| Compound | Gap (eV) |
|---|---|
| Cu6PS5Cl | 2.22 |
| CuGa0.75In0.25Se2 | 1.46 |
| CsHfCuS3 | 1.7 |
| MnCuSb | 0 |